Reported measurements

## InAs (F-43m): Mode Grüneisen parameter -dln(frequency)/dln(volume) of the zone-centre LO phonon of zinc-blende InAs under hydrostatic pressure; positive means the mode stiffens under compression
Experimental results
value: 0.99 dimensionless

## MgB2 (P6/mmm, powder, 295 K): Mode Grüneisen parameter K0 dln(frequency)/dP of the broad Raman band at 620 cm-1 assigned to the E2g boron stretching mode (positive means it stiffens under hydrostatic pressure), up to 15 GPa at room temperature, with K0 = 155 GPa
Experimental results
value: 2.9 dimensionless

## K (Im-3m, 298 K): Thermodynamic Grüneisen parameter of bcc K at 298 K under 30 kbar of hydrostatic pressure (V/V0 = 0.671); down from 1.27 at zero pressure
Experimental results
value: 0.73 dimensionless

## TiO2 (I41/amd, film): Lower bound on the drop in refractive index of anatase when F replaces one O atom in 40 (TiO1.95F0.05), relative to undoped TiO2; positive means a lower index, the measured drop exceeds this value and includes the effect of the doped electrons (wavelength not stated)
Experimental results
value: 0.2 dimensionless

## MgGeO3 (R-3, powder): Pressure derivative of the bulk modulus, K' = dK/dP, of ilmenite-type MgGeO3 (positive: stiffens under pressure), as measured by Ashida et al. 1985
Experimental results
value: 3.6 dimensionless

## GaAgS2 (I-42d, 4.2 K): EPR g-factor along c (±0.02) of a dilute Cr2+ ion (spin 2) in AgGaS2 at 4.2 K, for the tetragonal centre that the authors assign to Cr on the Ag site with no charge compensator nearby; crystal grown from a melt with 0.01 Cr per formula unit
Experimental results
value: 1.96 dimensionless

## TiC (Fm-3m, powder): Pressure derivative of the bulk modulus, K0' = dK/dP at zero pressure, of cubic TiC from its room-temperature volume compression curve (positive: the lattice stiffens as it is compressed), paired with K0 = 254(7) GPa
Experimental results
value: 4.8 dimensionless

## TiN (Fm-3m, powder): Mode Grüneisen parameter (-dln(frequency)/dln(volume)) of the transverse acoustic (TA) Raman band of rock-salt TiN, compressed in a diamond anvil cell up to about 60 GPa (volume compression, not uniaxial [001] stress). Positive means the band stiffens on compression. Uncertainty 0.17
Experimental results
value: 1.66 dimensionless